Mo₃C₂
Band gap: 0 eV

Li₂CuMo₂O₈
Band gap: 1.54 eV

MoAl₂
Band gap: 0 eV

Zn₂Mo₃O₈
Band gap: 1.9 eV

Mo₈Ga₄₁
Band gap: 0 eV

TmMo₆S₈
Band gap: 0 eV